The band-gap energy is 0 eV for Ir2Y3, 1.48 eV for Ir6In32S21, 0 eV for CeIrSn and 0 eV for ZrIr2.